Experimental results

Q: What melting point has been measured for YB2 (P6/mmm)?
A: 2290 K.

Task: give the experimental result for Si2H2O3 (R-3, powder).
Answer: melting point 524 K

Task: give the experimental result for AuIn2 (Fm-3m).
Answer: melting point 814 K

Q: What melting point has been measured for Lu (P63/mmc)?
A: 1936 K.

Q: What melting point has been measured for NaI (Fm-3m)?
A: 933 K.

Q: What melting point has been measured for LaNbO4 (I41/a)?
A: 1923 K.

Task: give the experimental result for Ne (Fm-3m).
Answer: melting point 24.5 K

Q: What melting point has been measured for MnO (Fm-3m)?
A: 2123 K.

Q: What melting point has been measured for Pr2O3 (Im-3m)?
A: 2583 K.

Q: What melting point has been measured for NaI (Fm-3m)?
A: 934.1 K.

Q: What melting point has been measured for C12H8O2S (C2/c)?
A: 509.2 K.

Q: What melting point has been measured for C18H22N2O4 (P21/c)?
A: 404 K.